When RbInSe2O6 (Pnma, 200 K) is measured, the unit cell is a = 15.84 Å, b = 5.56 Å, c = 7.62 Å, 16.8 Å³ per atom.
When HoTe3 (Cmcm, 300 K) is measured, the unit cell is a = 4.29 Å, b = 25.3 Å, c = 4.29 Å, 29.1 Å³ per atom.
Researchers measured C7H14N4O5S (P1, 298 K) and found that its unit cell is 8.7 Å³ per atom.
Researchers measured WO3 (P21/c, nanostructure) and found that its unit cell is a = 7.32 Å, b = 7.5 Å.
When KBS4Cl4O12 (Cc) is measured, the unit cell is 18.4 Å³ per atom.
When Ga2Fe2Bi2O9 (Pbam) is measured, the unit cell is a = 7.96 Å, b = 8.43 Å, c = 5.99 Å, 13.4 Å³ per atom.
Researchers measured K2Re3C2Se5N2 (P21/c, 293 K) and found that its unit cell is 23.6 Å³ per atom.
When Fe2MnSi (Fm-3m, powder, L2_1 full Heusler, 300 K) is measured, the unit cell is a = 5.66 Å.
When SmOFeAs (P4/nmm, powder, tetragonal P4/nmm) is measured, the unit cell is a = 3.94 Å, c = 8.5 Å.
When Li2In2SiSe6 (Cc, 296 K) is measured, the unit cell is a = 12.62 Å, b = 7.38 Å, c = 12.58 Å.
Researchers measured Ni3Se4(ClO5)2 (C2/m, powder) and found that its unit cell is a = 7.17 Å, b = 13.7 Å, c = 5.63 Å.
Researchers measured MnH16C6N2Cl4 (P21/m, 296 K) and found that its unit cell is 10.6 Å³ per atom.